CuCrSnSe4
Energy gap: 0.5 eV

Rb2Gd4Cu4S9
Energy gap: 1.94 eV